What is the gap of CeIn₂Ni₉? It has none, as it is a metal.

For InNi₃, the gap is zero.

LuNi₂B₂C is a metal (Eg = 0 eV).

HfNi₂Al is a metal (Eg = 0 eV).

Nb₄NiSi is a metal (Eg = 0 eV).

The gap of NiF₂ is 9.0 eV.